{"formula": "Fe (Im-3m): Change in the total magnetic moment of bcc iron for each Fe atom replaced by Co in the dilute limit (slope of the mean moment per atom against Co atomic fraction; positive means the magnetisation rises)", "source": "measured", "value [muB per Co atom]": 1.2}
{"formula": "Co4N (Pm-3m, film, 300 K): Average ordered moment per Co atom in ferromagnetic Co4N (spins parallel), saturated in 0.5 T at 300 K", "source": "measured", "value [muB per Co atom]": 1.73}
{"formula": "Co2Ge (Pnma, 4.2 K): Magnetic moment per Co atom (average over the Co sites) at 4.2 K in ferromagnetic, atomically ordered orthorhombic Co2Ge", "source": "measured", "value [muB per Co atom]": 0.113}
{"formula": "Pd (Fm-3m): Total ferromagnetic moment per Co atom in Pd, including the polarised Pd around it, at the greatest dilution (alloys down to 0.1 at.% Co). Printed as a range, 9 to 10 muB; this is its lower end. The moment per Co falls as Co content rises, to 1.7 muB in pure Co", "source": "measured", "value [muB per Co atom]": 9}